Laboratory data

| composition | unit cell, measured |
|---|---|
| AlPO4 (Pm-3n, 200 K) | a = 9.04 Å, 20.5 Å³ per atom |